Another example is Ag₂CO₃, with a band gap of about 2.5 eV. $E_g$(CdHgC₄(SN)₄) = 3.27 eV.